Laboratory data

- NdGaO3 (Pnma, 77 K): elastic constant C55 (measured) 108 GPa
- Ga2O3 (C2/m): elastic constant C55 (measured) 88.6 GPa
- Ca0.96Na0.02Mg0.93Fe0.03Cr0.02Si2O6 (C2/c, 298 K): elastic constant C55 (measured) 68.2 GPa
- MgSiO3 (Pbca): elastic constant C55 (measured) 83 GPa
- La2CuO4 (Cmce, orthorhombic): elastic constant C55 (measured) 99.2 GPa